Values from experiment

P (R-3m, 298 K): Rhombohedral angle of A7 phosphorus under 6.05 GPa of hydrostatic pressure at 298 K (60 degrees is the simple-cubic limit; it opens to 58.676 degrees at 9.72 GPa) by measurement -> value 57.823 degrees
GeO2 (P3221): Ge-O-Ge bridging angle of quartz-type GeO2 under 5.57 GPa of hydrostatic pressure (11% volume decrease; not biaxial strain), down from 130.0 degrees at ambient pressure by measurement -> value 123.4 degrees
LaScO3 (Pnma, powder, 295 K): ScO6 octahedral tilt angle, (180° - mean Sc-O-Sc angle)/2, with 20% of the La replaced by Y (up from 15.5° in LaScO3) by measurement -> value 16.4 degrees
BiI (C2/m, 300 K): Monoclinic angle of alpha-Bi4I4 (C2/m, two layers per cell) at 300 K; it becomes 107.96 deg in beta-Bi4I4 (C2/m, one layer per cell) at 310 K by measurement -> value 92.93 degrees
Zn2V2O7 (C2/m, powder, 295 K): Monoclinic angle beta of the C2/m phase under a hydrostatic pressure of 1.08 GPa at room temperature (absolute value, cell with a = 6.652 A and c = 4.966 A) by measurement -> value 106.1 degrees
CaTiO3 (Pnma, polycrystal, 295 K): Ti-O1-Ti bond angle (apical oxygen, along the long axis) at room temperature with 20% of Ca replaced by Sr; it is 157.75 degrees in undoped CaTiO3, so Sr lessens the octahedral tilt by measurement -> value 160.32 degrees
ZrCu (Pm-3m): Monoclinic angle beta at room temperature of the P21/m (B19') martensite formed from CsCl-type CuZr (the corresponding angle is 90 degrees in the cubic parent) by measurement -> value 103.75 degrees
SiO2 (P3221): Tetrahedral distortion of alpha-quartz, as the largest minus the smallest O-Si-O angle, under 61.4 kbar of hydrostatic compression; it grows from 1.7 degrees at 1 atm by measurement -> value 5.2 degrees
PbS (Fm-3m, nanostructure): Primitive-cell rhombohedral angle of R3m-distorted PbS in 6.7 nm oleate-capped quantum dots (60 degrees in rocksalt; a smaller angle means stretching along [111]; this distortion is close to the detection limit) by measurement -> value 59.6 degrees
ZrCu (Pm-3m): Monoclinic angle beta at room temperature of the Cm martensite formed from CsCl-type CuZr (the corresponding angle is 90 degrees in the cubic parent) by measurement -> value 105.58 degrees
Nb3Sn (Pm-3n, powder): Mean local tilt of nearest-neighbour Nb-Nb bonds away from the chain axis in Nb3Sn at 26 GPa hydrostatic pressure and room temperature, down from 6.5 degrees at 0.3 GPa (uncertainty 1 degree); a measure of local, including thermal, displacements, derived from the EXAFS bond length exceeding a/2, not a distortion of the average cubic structure by measurement -> value 3 degrees
ZrCu (Pm-3m): Monoclinic angle beta of the P21/m (B19') martensite formed by quenching CsCl-type CuZr (the corresponding angle is 90 degrees in the cubic parent) by measurement -> value 104.2 degrees